Table 4. Bandgap of some solids
Material	Eg (eV)
Rb6Ta4S25	2.35
RbTiPO5	3.35
RbPb2Cl5	4.83
rubidium calcium trifluoride (RbCaF3)	10.9
RbSn2Br5	3.08
rubidium fluoride (RbF)	10.3